Measurements on Hf2Pd2In (P42/mnm, polycrystal) yield a unit cell of a = 7.426 Å, c = 6.794 Å.
Measurements on InN (Fm-3m) yield a unit cell of a = 4.532 Å, 11.64 Å³ per atom.
Measurements on Ca0.97Ti0.52Si1.5O5 (C2/c) yield a unit cell of c = 6.788 Å.
By experiment, one obtains for PrOs2 (Fd-3m) a unit cell of a = 7.663 Å, 18.75 Å³ per atom.
Measurements on Nd3AlO (Pm-3m, powder) yield a unit cell of a = 4.89 Å.
By experiment, one obtains for Ta0.9754W0.0246 (Im-3m) a unit cell of a = 3.302 Å.
Measurements on B5H6C2F2 (P21/c, 296 K) yield a unit cell of 9.90 Å³ per atom.
Measurements on RbC10 (Im-3) yield a unit cell of a = 11.54 Å, 11.64 Å³ per atom.
Measurements on TmZn2 (Imma) yield a unit cell of a = 4.433 Å, b = 6.949 Å, c = 7.597 Å, 19.50 Å³ per atom.
By experiment, one obtains for CsMnPO3F3 (P21, 100 K) a unit cell of 15.68 Å³ per atom.
Measurements on Ge2N2O (Cmc21) yield a unit cell of a = 9.312 Å, b = 5.755 Å, c = 5.105 Å, 13.68 Å³ per atom.
By experiment, one obtains for NbCo2 (Fd-3m, powder) a unit cell of a = 6.784 Å.
By experiment, one obtains for Sb2C4O5F12 (C2/c) a unit cell of 14.76 Å³ per atom.
By experiment, one obtains for CdH5C5NCl2O (C2/c, 293 K) a unit cell of 12.86 Å³ per atom.
By experiment, one obtains for LiVPH4O7 (Cmce, 223 K) a unit cell of a = 8.945 Å, b = 9.041 Å, c = 12.747 Å, 9.20 Å³ per atom.
By experiment, one obtains for Ba2NiOsO6 (P-3m1) a unit cell of a = 5.735 Å, c = 14.076 Å, 13.36 Å³ per atom.
Measurements on DyCoSi2 (Cmcm) yield a unit cell of a = 3.988 Å, b = 16.225 Å, c = 3.942 Å, 15.94 Å³ per atom.
By experiment, one obtains for BaLu2S4 (Pnma, 293 K) a unit cell of a = 12.114 Å, b = 3.956 Å, c = 14.278 Å, 24.44 Å³ per atom.
Measurements on GdFe3(BO3)4 (P3121, trigonal low-temperature phase, 90 K) yield a unit cell of a = 9.53 Å, c = 7.548 Å.
By experiment, one obtains for Fe3Sn (P63/mmc) a unit cell of a = 5.447 Å, c = 4.352 Å, 13.98 Å³ per atom.
By experiment, one obtains for H5CNO3 (Pccn) a unit cell of a = 7.255 Å, b = 10.709 Å, c = 8.746 Å, 8.49 Å³ per atom.
By experiment, one obtains for Ag2ZnMnF7 (Imma) a unit cell of a = 7.408 Å.
Measurements on KCa(FeAs)4 (P4/mmm, 295 K) yield a unit cell of a = 3.866 Å, c = 12.884 Å.
By experiment, one obtains for Yb5Si3SO12 (P63/m) a unit cell of a = 9.724 Å, c = 6.485 Å, 12.64 Å³ per atom.